composition	unit cell (measured)
Cu2SiS3 (Cc)	a = 6.33 Å, c = 6.27 Å